Table 3. Band gap of some solids
Material	E_g (eV)
Pr2Ru2O7	0.25
Pb2Ti4O9F2	3.0
BaSi2O2N2	6.6
Ba2TbBiO6	0.92
LaZrO2N	2.8
Sr2GaO3CuSe	1.86
BaLa4Ti4O15	3.85
Pb2Ru2O6.5	0
Ba3Zn6(TeO6)(Si2O7)2	4.4
Cu3V2O8	2.0